Take the bandgap of lanthanum tantalum oxynitride (LaTaON₂) to be approximately 2.0 eV.

Take the bandgap of lanthanum vanadate to be 3.5 eV.

The conduction band of LaCd₃P₃ lies about 0.73 eV above its valence band.

The bandgap of lanthanum diiodide is 0 eV, as it is metallic.

Eg(Li₂La₂Ti₃O₁₀) = 3.64 eV.

LaNi is a metal (Eg = 0 eV).